- GdFeO3 (Pnma, powder, UV-vis diffuse reflectance): band gap (experimental) 2.18 eV
- V2PbO6 (Pnma): band gap (experimental) 2.6 eV
- Nd2SO2 (P-3m1, optical band gap): band gap (experimental) 4.28 eV
- NbO2F (Pm-3m, UV-vis diffuse reflectance): band gap (experimental) 3.29 eV
- Ba2CdTeO6 (I4/m, powder, diffuse reflectance): band gap (experimental) 3.3 eV
- Ba2PbO4 (I4/mmm, powder, diffuse reflectance): band gap (experimental) 1.45 eV
- Cs2AgBiBr5.74I0.26 (Fm-3m, film, UV-vis absorption): band gap (experimental) 2.3 eV
- SnH5CI2BrN2 (Amm2, film, onset of the photocurrent (IPCE) spectrum): band gap (experimental) 1.65 eV
- Gd1.96Er0.04O3 (Ia-3, nanostructure, diffuse reflectance): band gap (experimental) 5.21 eV
- In0.028Ga0.972N (F-43m, film, absorption edge in photoluminescence excitation, 7 K): band gap (experimental) 3.17 eV
- SmHfO2N (Pnma): band gap (experimental) 2.85 eV
- Cu1.95Zn1.00Ge0.37Si0.64Se4 (Pc, diffuse reflectance): band gap (experimental) 1.78 eV